Band gap
- Ca0.95Mn0.05MoO4: 3.76 eV
- H4Pb3C4Br4O4: 3.71 eV
- cadmium gallium oxide (CdGa2O4): 3.5 eV
- lutetium phosphate: 8.27 eV
- tricalcium tungstate (Ca3WO6): 3.6 eV
- zinc rhodium oxide: 2.2 eV
- calcium manganite (CaMnO3): 1.55 eV
- sodium indate: 3.9 eV
- silver oxide (Ag2O): 1.2 eV
- Fe2Mo3O8: 1.0 eV